The energy gap of ZnBaOS (3.9 eV) is narrower than that of SiO2 (9.0 eV).

The energy gap of Ba1.9Eu0.1MgSi2O7 is approximately 6.89 eV.

The energy gap in NdFeO3 amounts to 2.06 eV.